BiGdO3 is known to have a band gap of 2.25 eV.

GdScS3 is a semiconductor with a band gap of 2.1 eV.

$E_g$(gadolinium manganite (GdMnO3)) = 1.2 eV.

The band gap of gadolinium orthoniobate (GdNbO4) is about 4.93 eV.

How wide is the band gap in gadolinium sesquichloride? It's 0.85 eV.

$E_g$(Cu3GdS3) = 1.62 eV.